Another example is dithallium pentasulfide, with a forbidden gap of 1.5 eV.

Ga₂Sn₂S₅ exhibits a forbidden gap of 2.14 eV.

The forbidden gap of CdTm₂S₄ is 2.4 eV.

For K₂TiCu₂S₄, the forbidden gap is about 2.04 eV.

For InSb₂S₄Cl, the forbidden gap is approximately 1.8 eV.

The conduction band of Gd₂SO₂ lies about 4.6 eV above its valence band.

CuPbAsS₃'s forbidden gap is about 1.33 eV.

With a forbidden gap of about 2.88 eV, Y₃GaS₆ is a semiconductor.

E_g(K₂Au₂SnS₄) = 2.78 eV.

Another example is zinc sulphide, with a forbidden gap of around 3.67 eV.